| composition | value [fraction of the cubic cell edge], experimental |
|---|---|
| Ca2Nb2O7 (Fd-3m, powder, 298 K): Fractional coordinate x of Nb (split site x,x,x) at 298 K with half the Ca replaced by Y (CaYNb2O7); the ideal pyrochlore position is 0.5000, and the excess is a disordered displacement of Nb along <111> | 0.5081 |